The accepted value for the band gap of CuTeBr is around 1.4 eV. For CsSn0.66Ge0.34Br3, Eg = 1.9 eV. For rubidium bromide, Eg = 7.4 eV. Cs2SnI5.28Br0.72 is a semiconductor whose band gap is about 1.29 eV. For Pb₃Se₂Br₂, Eg = 1.48 eV. The accepted value for the band gap of bismuth thiobromide (BiSBr) is around 1.88 eV.